Si (Fd-3m, surface, (001) face, diamond) by measurement -> work function 4.66 eV
Ag (Fm-3m, (110) face) by measurement -> work function 4.25 eV
Au (Fm-3m, film, 295 K) by measurement -> work function 5.1 eV
SrTi0.99Nb0.01O3 (Pm-3m, surface, (111) face, cubic perovskite) by measurement -> work function 4.46 eV